CuY₃GeS₇ has a bandgap of about 2.12 eV.

Y₃Co is metallic, so its bandgap is 0 eV.

The conduction band of Xe lies 9.3 eV above its valence band.

NaBiMo1.5W0.5O8 exhibits a bandgap of approximately 3.13 eV.

The conduction band of Ba0.75Sr1.25ZnWO6 lies about 3.58 eV above its valence band.

Rb0.25WO3 is a metal, with no bandgap.